Take the bandgap of Zn0.33Cd0.67Se to be approximately 1.99 eV. For Cd(SbO3)2, the bandgap is approximately 3.48 eV. Cd3Se3O10 possesses a bandgap of 4.39 eV. For Cd0.2995Hg0.7005Te, $E_g$ = 0.23 eV. How wide is the bandgap in BaCd2P2? It's 1.46 eV. The bandgap in CdTl2SnSe4 amounts to 1.39 eV.